For Cs2NaVCl6, E_g = 2.64 eV.

What is the band gap of HfV2? It has none, as it is a metal.

The valence and conduction bands of DyV2BiO8 are separated by around 2.66 eV.

How wide is the band gap in V2O3? It's around 0.6 eV.